E_g(FePS) = 0.25 eV. The valence and conduction bands of ZnS2 are separated by 2.7 eV. MnTa3S6 has a gap of 0 eV. It is a metal. Ti0.2Ta0.8S2 has no gap: it is a metal. GeV4S8 (F-43m) exhibits a gap of 0.3 eV. CsYSiS4 is a wide-gap material with a gap of 3.8 eV.